What is the band gap of CeInPt4? It has none, as it is a metal. With a band gap of approximately 2.2 eV, Al0.66In1.34Se3 is a semiconductor.